{"formula": "CaWO4 (I41/a, 1.5 K)", "source": "experimental", "elastic constant C12 [GPa]": 65.2}
{"formula": "CsCdF3 (Pm-3m)", "source": "experimental", "elastic constant C12 [GPa]": 40.5}
{"formula": "Mg0.98Mn0.02O2H2 (P-3m1, brucite, trigonal, 300 K)", "source": "experimental", "elastic constant C12 [GPa]": 43.3}
{"formula": "Lu (P63/mmc)", "source": "experimental", "elastic constant C12 [GPa]": 32}
{"formula": "AgCl (Fm-3m, 300 K)", "source": "experimental", "elastic constant C12 [GPa]": 36.46}
{"formula": "EuTe (Fm-3m, 77.6 K)", "source": "experimental", "elastic constant C12 [GPa]": 6.7}
{"formula": "NbO2 (I41/a, 295 K)", "source": "experimental", "elastic constant C12 [GPa]": 93}
{"formula": "Be (P63/mmc, 300 K)", "source": "experimental", "elastic constant C12 [GPa]": 26.8}
{"formula": "AlHO2 (Pmn21)", "source": "experimental", "elastic constant C12 [GPa]": 52.8}
{"formula": "MnO (Fm-3m)", "source": "experimental", "elastic constant C12 [GPa]": 120}
{"formula": "TiB2 (P6/mmm, 300 K)", "source": "experimental", "elastic constant C12 [GPa]": 48.98}
{"formula": "ZnAu (Pm-3m)", "source": "experimental", "elastic constant C12 [GPa]": 126.3}